Table 4. Bandgap of some solids
Material	Eg (eV)
BiSbYO₄Cl	2.35
Cs₃Sb₂Cl₉	3.0
KSbS₂	1.67
SbNbO₄	3.1